Gap
- NaInS0.5Se1.5: 2.48 eV
- NaSbS2: 1.73 eV
- Na2H3C3N3O4: 5.06 eV
- Na3In2P3: 1.27 eV
- CuNb3O8: 1.3 eV
- PbFe0.5Nb0.5O3: 2.67 eV
- Hg2Nb2O7: 1.8 eV
- KNb3O8: 3.7 eV
- Nb2O5: 3.4 eV
- Nb3O7F: 3.39 eV